| Crystal | Band gap (eV) |
|---|---|
| Sr3SbN | 1.15 |
| antimony triiodide | 2.3 |
| ErNi0.96Sb | 0.1 |
| La4InSbS9 | 2.07 |
| NdOs4Sb12 | 0 |
| PbBi0.4Sb1.6Te4 | 0.16 |
| Ca6Sb0.94Bi1.06N2 | 1.1 |
| Sr2GaSbO6 | 3.83 |
| Bi3SbO7 | 2.71 |
| Ca5Sb2(NH)2 | 1.88 |